KSc(SeO3)2 is characterized by a band gap of 5.4 eV. The conduction band of CdSc2S4 lies approximately 2.3 eV above its valence band.